Ni(CN)2 is characterized by a band gap of about 2.0 eV. The conduction band of C (diamond) lies 5.47 eV above its valence band. C18H42Bi2I9N3 possesses a band gap of 2.02 eV. The band gap is 3.9 eV in C14H10, against 3.2 eV in FeC2(SN)2. RbC8 has a band gap of 0 eV. It is a metal. What is the band gap of C6Li? It has none, as it is a metal. Cr23C6 has a band gap of 0 eV. It is a metal. Ti2AlC is a metal (E_g = 0 eV). BC2N is a semiconductor. Its band gap is 2.0 eV.